The accepted value for the energy gap of Na0.35K0.65AsSe2 is 2.01 eV. With an energy gap of 0.48 eV, In0.93Ga0.07As is a narrow-gap material. Consider La5As2S9Cl3, which has an energy gap of 2.87 eV. Another example is Ar, with an energy gap of 14.2 eV. GdAl3(BO3)4 has an energy gap of 7.08 eV. The energy gap of SrLiAl3N4 is approximately 4.7 eV.